With a band gap of 0.34 eV, Tl₄PbSe₃ is a narrow-gap material. PbCrO₄ is a semiconductor. Its band gap is about 2.3 eV. With a band gap of about 3.04 eV, Cs₂PbI₂Cl₂ is a wide-gap material. Pa is a metal (E_g = 0 eV). With a band gap of about 0.3 eV, P (black) is a narrow-gap material. Another example is Cu₆PS₅Cl, with a band gap of 2.22 eV.